| formula | unit cell, measured |
|---|---|
| Sr2TmTaO6 (P21/c) | 13.90 Å³ per atom |
| Ni1.2Mg0.8GeO4 (Fd-3m) | a = 8.222 Å |
| LaCoSi (P4/nmm, polycrystal) | a = 4.064 Å, c = 7.169 Å |
| C2H3 (P-1, 80 K) | 7.95 Å³ per atom |